Experimental results

C (Fd-3m, ultraviolet reflectance with Kramers-Kronig analysis) | lab-measured | smallest direct gap 7.3 eV
Sn0.97Ag0.03O (P4/nmm, film, UV-Vis transmission) | lab-measured | smallest direct gap 2.63 eV
BaZrO3 (Pm-3m, cubic perovskite, UV-visible transmittance) | lab-measured | smallest direct gap 4.86 eV
ScN (Fm-3m, film, 80 nm, spectroscopic ellipsometry, 295 K) | lab-measured | smallest direct gap 2.03 eV
GaP0.963Bi0.037 (F-43m, zinc blende alloy, spectroscopic ellipsometry, 300 K) | lab-measured | smallest direct gap 2.28 eV
Cu4TiSe4 (F-43c, film, cubic, sulvanite-related 2x2x2 superstructure, spectroscopic ellipsometry) | lab-measured | smallest direct gap 1.34 eV
MoSe2 (P63/mmc, optical absorption) | lab-measured | smallest direct gap 1.47 eV
Cs2AgBiBr5.31I0.69 (Fm-3m, optical absorption) | lab-measured | smallest direct gap 2.51 eV